| Crystal | Band gap (eV) |
|---|---|
| CsHgYSe₃ | 2.54 |
| CuAuSe₄ | 0.52 |